Table 2. Forbidden gap of some solids
Material	Eg (eV)
Rb2Hg3Sn2S8	2.4
rubidium hexachlorostannate	4.42
rubidium germanium bromide (RbGeBr3)	2.74
rubidium iodide	6.1
RbHfCuSe3	1.2
Rb2Ba(MoO4)2	4.4